copper(I) oxide
Band gap: 2.1 eV

Ca6SiGeO2
Band gap: 0.84 eV